| Crystal | Gap (eV) |
|---|---|
| Na2ZnSnS4 | 3.1 |
| Cu2ZnSn0.5Si0.5S4 | 1.7 |
| ZrS3 | 2.1 |
| BaSr2Sc2Cu2S2O5 | 3.21 |
| Cu2GeS3 | 1.59 |
| Pb5S2I6 | 1.8 |